| formula | ordered moment [μB], experimental |
|---|---|
| NaFeAs (Cmme, layered iron pnictide, orthorhombic at low temperature, for Fe) | 0.1 |
| UAlIr (P-62m, give or take 0.1, at a low temperature, by neutron diffraction, on a single crystal, for U) | 0.93 |
| Eu2CdAs2 (Cmc21, for Eu, 1.8 K) | 7 |
| CeMn2Ge2 (I4/mmm, powder, ThCr2Si2-type tetragonal, for Mn, 4 K) | 3.2 |
| CeSb (Fm-3m, roughly, for Ce) | 2 |
| Ho3NiGe2 (Pnma, give or take 0.2, at 1.5 K, by neutron diffraction, on a powder, for Ho) | 9.1 |
| In0.7Fe0.3Sb (F-43m, zinc blende, for Fe, 10 K) | 3.4 |
| UIr (P21/c, for U) | 0.6 |
| NaMnBi (P4/nmm, give or take 0.1, at 16 K, by neutron diffraction, for Mn) | 4.5 |
| Sr2NiMoO6 (I4/m, powder, for Ni, 20 K) | 1.9 |
| CuSO4 (Pnma, roughly, by neutron diffraction, for Cu) | 1 |
| Fe2O3 (Ia-3, powder, for Fe, 10 K) | 3.6 |
| HoBi (Fm-3m, give or take 0.6, at a low temperature, by neutron diffraction, on a single crystal, for Ho) | 10 |
| Ni3TeO6 (R3, taken as equal on the three Ni sites, at 1.5 K, by neutron diffraction, on a powder, for Ni) | 1.9 |
| Fe4Bi2O9 (Pbam, for Fe, 15 K) | 3.7 |
| FeSn (P6/mmm, at 100 K, by neutron diffraction, on a powder, for Fe) | 1.9 |
| Zn(CrSe2)2 (Fd-3m, powder, for Cr, 1.5 K) | 3 |
| SrFe2As2 (Fmmm, orthorhombic antiferromagnetic, for Fe, 10 K) | 1 |
| MnSi (P213, roughly, in the limit of 0 K, for Mn) | 0.4 |
| BaFe2As2 (Fmmm, for Fe) | 0.8 |
| Sr2La2Ni(WO6)2 (R-3, powder, for Ni, 1.7 K) | 1.8 |
| CaPrCrO4 (Cmce, for Cr, 1.5 K) | 2.4 |
| Sr2CoCu2(SO)2 (I4/mmm, powder, for Co) | 3.8 |
| FeCuO2 (R-3m, by neutron diffraction, for Fe) | 4.4 |